The valence and conduction bands of FeSb2Te are separated by around 0.27 eV. Mg(SbO3)2's band gap is 4.05 eV. Another example is Ce3Pt3Sb4, with a band gap of 0.08 eV. The valence and conduction bands of Sb2PbO6 are separated by 3.54 eV.